Q: What effective paramagnetic moment has been measured for CeSi (Pnma, fitted above 50 K, from the magnetic susceptibility, on a polycrystal)?
A: 2.43 μB.

Q: What effective paramagnetic moment has been measured for YbNi4P2 (P42/mnm, along c, fitted from 200 to 400 K, from a Curie–Weiss fit to susceptibility, on a single crystal)?
A: 4.63 μB.